Some typical values of the bandgap are 1.65 eV for Sr1.31Pb0.69GeSe4, 1.95 eV for BaSrTa₂(NO₂)₂, 3.75 eV for Sr₃V₂O₈, 1.65 eV for Sr1.3Pb0.7GeSe4, 0 eV for SrPt₂ and 3.12 eV for Sr0.97La0.03TiO3.